What is the bandgap of BaGa₄Se₇? It is around 2.64 eV.

Going from GaTe0.6Se0.4 to Fe1.4Ga0.6O3, the bandgap rises from 1.78 eV to 2.46 eV.

La₃SnGa₅O₁₄ is a wide-gap material. Its bandgap is 4.6 eV.

Ga1.04In0.96P2's bandgap is around 1.9 eV.

What is the bandgap of GaAs0.2Sb0.8? It is 0.68 eV.

The bandgap of Ca₅Ga₂Sb₆ is around 0.43 eV.

Ga₂SnTa₅ has a bandgap of 0 eV. It is a metal.

Consider Cu1.10Ga1.09Ge0.91S4, which has a bandgap of 2.49 eV.

The bandgap in BaGa₂GeS₆ amounts to approximately 3.26 eV.